Ga0.6In1.4Se3 has a band gap of 2.09 eV. GaTe0.6Se0.4's band gap is 1.78 eV. The band gap in ZnGa2GeN4 amounts to around 3.02 eV. Another example is BaCu3GaS4, with a band gap of 2.2 eV. How wide is the band gap in CuGa3Se5? It's about 1.82 eV. For KGaSnS4, E_g = 2.1 eV. ThGa2 has no band gap: it is a metal. Another example is Zn0.9Ga0.1N0.1O0.9, with a band gap of around 2.82 eV. Cu0.11Li0.89GaO2 is a semiconductor whose band gap is around 3.0 eV. Cu0.635Ga0.62Ge0.375S2 exhibits a band gap of around 2.29 eV.